Laboratory data

## C5H10O3N2 (P21/c, 296 K)
Experimental results
unit cell: 8.90 Å³ per atom

## La7Au3 (P63mc, 295 K)
Experimental results
unit cell: c = 6.58 Å

## LiMnPO4 (Pnma, powder)
Experimental results
unit cell: a = 10.45 Å, b = 6.104 Å, c = 4.747 Å

## Zn0.96Al0.04O (P63mc, nanostructure)
Experimental results
unit cell: a = 3.247 Å, c = 5.202 Å

## Nb3Ir (Pm-3n)
Experimental results
unit cell: a = 5.131 Å, 16.89 Å³ per atom

## Cr2H9C3N3O7 (P21/c, 293 K)
Experimental results
unit cell: 10.47 Å³ per atom

## CsB5H8O12 (C2/c)
Experimental results
unit cell: 11.28 Å³ per atom

## Sn2Au (Pbca)
Experimental results
unit cell: a = 6.898 Å, b = 7.011 Å, c = 11.773 Å, 23.72 Å³ per atom

## C11H5S2 (P21/c, 100 K)
Experimental results
unit cell: 11.27 Å³ per atom

## AgPb2Br5 (C2/c)
Experimental results
unit cell: 29.22 Å³ per atom

## C13H3F2N2S2 (P-1, 298 K)
Experimental results
unit cell: 12.83 Å³ per atom

## Ge3Bi4O12 (I-43d)
Experimental results
unit cell: a = 10.524 Å, 15.34 Å³ per atom

## LaNi2P2 (I4/mmm)
Experimental results
unit cell: a = 4.007 Å, c = 9.632 Å, 15.47 Å³ per atom

## Na2H14C4S4O9 (Pc, 150 K)
Experimental results
unit cell: 10.60 Å³ per atom

## BaHo2ZnO5 (Pnma, powder)
Experimental results
unit cell: a = 12.342 Å, b = 5.712 Å, c = 7.071 Å

## NdSeF (P4/nmm, powder)
Experimental results
unit cell: c = 7.12 Å

## NaI (Fm-3m, 298 K)
Experimental results
unit cell: a = 6.47 Å

## Bi0.85Sr0.15FeO3 (R3c, nanostructure)
Experimental results
unit cell: a = 5.575 Å, c = 13.837 Å

## Rb2CrO4 (Pnma)
Experimental results
unit cell: a = 7.999 Å, b = 6.301 Å, c = 10.725 Å, 19.31 Å³ per atom

## La3YSb3 (I-43d)
Experimental results
unit cell: a = 9.553 Å

## Y3Ni13B2 (P6/mmm, powder, 1.8 K)
Experimental results
unit cell: a = 4.952 Å, c = 10.906 Å

## KVAsO5 (Pna21, 150 K)
Experimental results
unit cell: a = 13.067 Å, b = 6.537 Å, c = 10.723 Å, 14.31 Å³ per atom

## LiAlH4 (P21/c)
Experimental results
unit cell: 11.47 Å³ per atom

## TiCr2 (Fd-3m)
Experimental results
unit cell: a = 6.943 Å

## Ba8Cu5.06Si7.46Ge32.76Sn0.60 (Pm-3n, type-I clathrate)
Experimental results
unit cell: a = 10.646 Å

## Rb2SnI6 (P21/c, powder, 100 K)
Experimental results
unit cell: a = 7.943 Å, b = 7.976 Å

## V2Zn2H8C2N2O7 (P21, 296 K)
Experimental results
unit cell: 10.08 Å³ per atom

## Sr3P2O8 (R-3m, 300 K)
Experimental results
unit cell: a = 5.388 Å, c = 19.786 Å, 12.76 Å³ per atom

## Ba2UCu2S5 (C2/m, 153 K)
Experimental results
unit cell: a = 13.606 Å, b = 4.082 Å, c = 9.322 Å

## GdVO3 (Pnma)
Experimental results
unit cell: a = 5.604 Å

## ErTaO4 (P2/c, powder, 300 K)
Experimental results
unit cell: c = 5.284 Å

## CdS (P63mc, film)
Experimental results
unit cell: a = 4.112 Å, c = 6.675 Å